C14H8S2 exhibits a band gap of around 3.25 eV. E_g(B4C) = 2.09 eV. For Sc3FeC4, the band gap is zero. The conduction band of SiC (α) lies 3.0 eV above its valence band. The valence and conduction bands of K2HC3N3O3 are separated by around 4.94 eV. Another example is PbCO3, with a band gap of 4.4 eV.